Some typical values of the energy gap are 2.23 eV for Cd0.37Zn0.63Se, 4.42 eV for Zn4B6O12Se, 3.25 eV for BaZnSnS4 and 3.9 eV for ZnBaOS.